HgI₂ (tetragonal)
Band gap: 2.13 eV

RbI
Band gap: 6.1 eV

LiI
Band gap: 6.1 eV

Cs₂TeBr₄I₂
Band gap: 1.73 eV

BiOBr0.875I0.125
Band gap: 2.0 eV

Cs₃ZnI₅
Band gap: 4.33 eV

SnI₂(O₃F)₂
Band gap: 4.08 eV

BiOBr0.375I0.625
Band gap: 1.76 eV

Pb₅S₂I₆
Band gap: 1.8 eV

CsNiI₃
Band gap: 1.47 eV